It takes about 9.6 eV to lift an electron across the band gap of K2SiF6. For EuCo2Si2, the band gap is zero. The band gap of SiP (1.71 eV) is narrower than that of SiO2 (9.0 eV). GdCo9Si4 has a band gap of 0 eV. It is a metal. KCeSiS4 possesses a band gap of 2.68 eV.